Values from experiment

## Sr2Cu(ClO)2 (I4/mmm)
Lab-measured results
highest magnon energy: 310 meV

## BaFe2As2 (I4/mmm, roughly, in the low-temperature orthorhombic phase, at 7 K, by inelastic neutron scattering, on coaligned single crystals)
Lab-measured results
highest magnon energy: 200 meV

## Ca2CuO2Cl2 (I4/mmm, at 15 K, by resonant inelastic x-ray scattering, on a single crystal)
Lab-measured results
highest magnon energy: 320 meV

## Ba2Cu3(ClO2)2 (I4/mmm, roughly, at 6 K, by inelastic neutron scattering, on coaligned single crystals)
Lab-measured results
highest magnon energy: 300 meV

## TmFeO3 (Pnma, roughly, at 7 K, by inelastic neutron scattering, on a single crystal)
Lab-measured results
highest magnon energy: 60 meV